Another example is Cu2ZnSn0.3Ge0.7S4, with a bandgap of approximately 1.98 eV.

Eg(La5Cu6O4S7) = 2.0 eV.